| Compound | Eg (eV) |
|---|---|
| ZnCe6Si2S14 | 1.8 |
| CeRhAl4Si2 | 0 |
| Ce3Al11 | 0 |
| K2Ce(PO4)2 | 2.46 |